Measured properties

| formula | melting point [K], measured |
|---|---|
| Zn3As2 (Fm-3m) | 1295 |
| AgBr (Fm-3m) | 705 |
| Na3PS4 (Fddd, powder) | 1038 |
| KN3 (I4/mcm) | 618 |
| PuO2 (Fm-3m) | 3055 |
| Pr2O3 (Im-3m) | 2583 |
| ZnSe (P63mc) | 1796 |
| C10H9BrFe (P21/c, powder) | 306.4 |
| PbCl2 (Pnma) | 774 |
| CuGeO3 (Pmma) | 1446 |
| C8H13NO3 (P-1) | 365 |
| LaZn2 (Imma) | 1128 |